Table 9. Band-gap energy of some solids
Material	$E_g$ (eV)
LaPt3Si	0
LaNiO3	0
La2NiGe3	0
LaZn11	0
La3SnGa5O14	4.6
La2Co2Se2O3	1.4
Na2La2Ti3O10	3.5
LaCu6	0
CoLa3	0
LaMg2	0